| Crystal | E_g (eV) |
|---|---|
| La₇Pd₃ | 0 |
| LuPd₂Sn | 0 |
| PdSc | 0 |
| Pd₃P | 0 |
| PdPS | 1.4 |
| PdSb₂ | 0 |
| Po | 0 |
| PrSi₂ | 0 |
| PrV₂Al₂₀ | 0 |
| PrPt₃Si | 0 |